Nickel trialuminide (NiAl3) is metallic, so its band gap is 0 eV. The band gap of zirconium trialuminide (ZrAl3) is 0 eV, as it is metallic. Gadolinium aluminate has a 7.08 eV band gap. Lanthanum aluminum germanide (LaAlGe) has a band gap of 0 eV. It is a metal. Manganese aluminum germanide (MnAlGe) is a metallic conductor, and has no band gap. Take the band gap of silver aluminum diselenide to be 2.55 eV. How wide is the band gap in barium thioaluminate? It's around 4.1 eV. The band gap of hafnium trialuminide is 0 eV, as it is metallic. For aluminum (Al), the band gap is zero. Al2Sc is metallic, so its band gap is 0 eV.